Measured properties

In the laboratory, Mn3Sn (P63/mmc, hexagonal, AB-stacked breathing kagome, for Mn) shows an ordered moment of 3 μB. In the laboratory, DyMgPb (I4/mmm, powder, for Dy, 2 K) shows an ordered moment of 8.12 μB. According to lab measurements, CeCu2Si0.8Ge1.2 (I4/mmm, for Ce, 1.6 K) has an ordered moment of 0.48 μB. According to lab measurements, Co2.16Sc0.84SbO6 (R3, for Co, 1.7 K) has an ordered moment of 2.94 μB. In the laboratory, GdGa (Cmcm, give or take 0.4, at 3.6 K, by neutron diffraction, on a powder, for Gd) shows an ordered moment of 6.7 μB. According to lab measurements, Na0.9FeAs (P4/nmm, for Fe) has an ordered moment of 0.04 μB. According to lab measurements, Fe2.64GeTe2 (P63/mmc, hexagonal layered van der Waals, for Fe, 2 K) has an ordered moment of 1 μB. In the laboratory, ZrMn6Ge6 (P6/mmm, powder, for Mn, 2 K) shows an ordered moment of 2.15 μB. According to lab measurements, Sr3Co1.03Ir0.97O6 (R-3c, for Co, 4 K) has an ordered moment of 3.6 μB. According to lab measurements, TbCuSb2 (P4/nmm, powder, for Tb, 1.4 K) has an ordered moment of 7.8 μB. According to lab measurements, FeGe2 (I4/mcm, for Fe) has an ordered moment of 1.2 μB. According to lab measurements, Er2CoGa8 (P4/mmm, tetragonal Ho2CoGa8-type, for Er) has an ordered moment of 4.6 μB.